| Material | Band gap (eV) |
|---|---|
| LiGaGe2Se6 | 2.64 |
| FeSe2 | 0.9 |
| AgCrSe2 | 0.5 |
| LaS0.513Se0.487F | 2.35 |